Reported measurements

When Mg2Si0.3Sn0.7 (Fm-3m, cubic antifluorite) is measured, the unit cell is a = 6.63 Å. Researchers measured Nb2GeC (P63/mmc, film) and found that its unit cell is c = 12.82 Å. Researchers measured C12H12CdCl2N2O2 (P-1, 297 K) and found that its unit cell is 10.0 Å³ per atom. When PrH2 (Fm-3m) is measured, the unit cell is a = 5.52 Å, 14.0 Å³ per atom. When C3H3I (P-1, 154 K) is measured, the unit cell is 13.7 Å³ per atom. When C2H5O2N (P21/c, 23 K) is measured, the unit cell is 7.6 Å³ per atom. Researchers measured TlIn3S5 (C2/m) and found that its unit cell is 23.6 Å³ per atom. When NiSnH24C6Se12N6 (P-1, 223 K) is measured, the unit cell is 13.8 Å³ per atom. Researchers measured V0.26Al0.74N (Fm-3m, cubic NaCl structure) and found that its unit cell is a = 4.11 Å. Researchers measured Cr5S6 (P-31c) and found that its unit cell is a = 5.98 Å, c = 11.51 Å, 16.2 Å³ per atom. Researchers measured C14H12NO2S2 (P-1, 296 K) and found that its unit cell is 10.8 Å³ per atom. When CH2ON3 (P21, 296 K) is measured, the unit cell is 9.8 Å³ per atom. When B2Pd5 (C2/c) is measured, the unit cell is 12.3 Å³ per atom. Researchers measured Sr2ScFeAsO3 (P4/nmm) and found that its unit cell is c = 15.81 Å. When TiGeRu2 (Fm-3m, polycrystal, 300 K) is measured, the unit cell is a = 6.03 Å. Researchers measured AlWO4 (C2/m) and found that its unit cell is 9.8 Å³ per atom. When Na3In2Ag (Fd-3m) is measured, the unit cell is a = 13.71 Å, 26.9 Å³ per atom. When CuH4C6N2Cl2 (P21/c, 298 K) is measured, the unit cell is 13.6 Å³ per atom. When K2PtC2 (P-3m1, powder, 298 K) is measured, the unit cell is a = 5.12 Å. Researchers measured ErCrH4C6NO6 (P212121, 298 K) and found that its unit cell is a = 6.64 Å, b = 6.98 Å, c = 18.98 Å, 11.6 Å³ per atom. Researchers measured H6C6NClO2 (Pnma, 150 K) and found that its unit cell is a = 13.79 Å, b = 6.53 Å, c = 7.75 Å, 10.9 Å³ per atom. Researchers measured Ti0.932Al0.068 (P63/mmc) and found that its unit cell is a = 2.94 Å, c = 4.68 Å. Researchers measured C12H7N3OS (Cc, 298 K) and found that its unit cell is 11.8 Å³ per atom. Researchers measured HoCuMg2 (Pmma, polycrystal) and found that its unit cell is a = 13.51 Å, b = 3.74 Å, c = 13.79 Å. When LaSrVMoO6 (Pnma, powder, orthorhombic perovskite, 300 K) is measured, the unit cell is a = 5.58 Å. Researchers measured H10C6S2O3 (P21/c, 150 K) and found that its unit cell is 11.0 Å³ per atom. When Ba2FeSi2O7 (P-421m, powder, 1.7 K) is measured, the unit cell is a = 8.32 Å, c = 5.33 Å. When BaHo2CoO5 (Pnma) is measured, the unit cell is a = 12.27 Å, b = 5.71 Å, c = 7.06 Å, 13.8 Å³ per atom. Researchers measured Ca0.75Sr0.25Co1.90As2 (I4/mmm) and found that its unit cell is a = 3.99 Å, c = 10.64 Å. Researchers measured ScH2 (Fm-3m) and found that its unit cell is a = 4.78 Å, 9.1 Å³ per atom. When MoS2 (R3m, 3-layer polytype) is measured, the unit cell is a = 3.17 Å, c = 18.38 Å. Researchers measured Sn7Ge3Te10 (Fm-3m) and found that its unit cell is a = 6.22 Å.